ThIr
Band-gap energy: 0 eV

RhSi3Th
Band-gap energy: 0 eV

thorium(IV) nitride
Band-gap energy: 1.7 eV

thorium monophosphide
Band-gap energy: 0 eV